How wide is the energy gap in Ba2ThS6? It's around 2.46 eV. BaNbO2N is a semiconductor with an energy gap of 1.7 eV.